Consider BaSF, which has a band gap of about 2.7 eV. ZnCe₆Si₂S₁₄ (Eg = 1.8 eV) is a semiconductor. Ga₂Sn₂S₅'s band gap is 2.14 eV. Consider Y₂S₃, which has a band gap of approximately 2.58 eV.